The bandgap is 3.21 eV for LaCrO3, 2.1 eV for Bi1.5Sb0.5YO4Cl, 1.56 eV for Lu2NiMnO6, 3.65 eV for Gd3WO6Cl3, 3.2 eV for CeO2, 2.95 eV for AgAlO2, 3.57 eV for Na6Si3S8O, 1.12 eV for EuO, 2.07 eV for HoFeO3 and 3.2 eV for Sr2MnGe2OS6.